SbSeBr's forbidden gap is 1.84 eV.

AgBr is a semiconductor. Its forbidden gap is about 2.6 eV.

Cs3Bi2I6Br3 is characterized by a forbidden gap of about 2.05 eV.

Cs2TeBr4I2 has a 1.73 eV forbidden gap.

The forbidden gap in CuSe3Br amounts to about 2.0 eV.

RbPb2Br5 is known to have a forbidden gap of around 3.51 eV.